{"formula": "AgH5C4N2 (P21/c, 293 K)", "source": "experimental", "unit cell": "10.68 Å³ per atom"}
{"formula": "CdH16C6Br4N2O (P212121, 296 K)", "source": "experimental", "unit cell": "a = 8.632 Å, b = 11.874 Å, c = 13.562 Å, 11.58 Å³ per atom"}
{"formula": "C8H11Br3Ti (P-1, 150 K)", "source": "experimental", "unit cell": "12.73 Å³ per atom"}
{"formula": "Cs3Sb2Br9 (P-3m1, powder, layered vacancy-ordered perovskite, 300 K)", "source": "experimental", "unit cell": "a = 7.902 Å, c = 9.712 Å"}
{"formula": "RbCeTe2 (R-3m, powder)", "source": "experimental", "unit cell": "a = 4.656 Å"}
{"formula": "Sr2NiTeO6 (C2/m)", "source": "experimental", "unit cell": "12.34 Å³ per atom"}
{"formula": "Na2NiCrF7 (Imma, powder)", "source": "experimental", "unit cell": "a = 7.183 Å, b = 10.224 Å, c = 7.414 Å"}
{"formula": "Cu3C4N20H12 (P-1, 298 K)", "source": "experimental", "unit cell": "11.03 Å³ per atom"}
{"formula": "Rb2GeF6 (P-3m1)", "source": "experimental", "unit cell": "a = 5.82 Å, c = 4.79 Å, 15.61 Å³ per atom"}
{"formula": "FeH11C3S2NO10 (P-1, 298 K)", "source": "experimental", "unit cell": "9.57 Å³ per atom"}
{"formula": "AgInTe2 (I-42d, powder, chalcopyrite)", "source": "experimental", "unit cell": "a = 6.457 Å, c = 12.652 Å"}
{"formula": "Cd4Be3Si3SeO12 (P-43n, powder)", "source": "experimental", "unit cell": "a = 8.49 Å"}
{"formula": "Ca5Ge3 (I4/mcm)", "source": "experimental", "unit cell": "a = 7.716 Å, c = 14.885 Å"}
{"formula": "MnPH2O5 (C2/c)", "source": "experimental", "unit cell": "9.76 Å³ per atom"}
{"formula": "TaH5C3NCl5 (Pna21, 293 K)", "source": "experimental", "unit cell": "a = 13.617 Å, b = 10.128 Å, c = 7.962 Å, 18.30 Å³ per atom"}
{"formula": "KYF4 (P32, 293 K)", "source": "experimental", "unit cell": "a = 14.006 Å, c = 10.062 Å, 15.83 Å³ per atom"}
{"formula": "ZnCu2GeSe4 (I-4, powder)", "source": "experimental", "unit cell": "a = 5.607 Å, c = 11.04 Å"}
{"formula": "C5H11O2NS (C2/c, 105 K)", "source": "experimental", "unit cell": "9.06 Å³ per atom"}
{"formula": "LaCd3P3 (P63/mmc, powder, hexagonal ScAl3C3-type)", "source": "experimental", "unit cell": "a = 4.297 Å, c = 21.099 Å"}
{"formula": "BaCu2SiSe4 (P3221, 296 K)", "source": "experimental", "unit cell": "a = 6.419 Å"}
{"formula": "CaCu3Ti4O12 (Im-3, powder, A-site ordered cubic perovskite)", "source": "experimental", "unit cell": "a = 7.392 Å"}
{"formula": "Ho2FeAl4Ge2 (I4/mmm, polycrystal)", "source": "experimental", "unit cell": "c = 19.488 Å"}
{"formula": "Na7Al3O8 (P-1)", "source": "experimental", "unit cell": "a = 7.972 Å, b = 5.851 Å, c = 11.272 Å"}
{"formula": "C6H12 (P21/c, 110 K)", "source": "experimental", "unit cell": "b = 11.144 Å"}